Sr2TiO4 is a wide-gap material. Its energy gap is about 3.52 eV.

Rb2Cd(SeO3)2's energy gap is about 4.75 eV.